The band gap is 2.75 eV for bismuth(III) oxybromide, 1.92 eV for PbBi2O6, 2.61 eV for Na3BiO4 and 3.71 eV for BaBiClO2.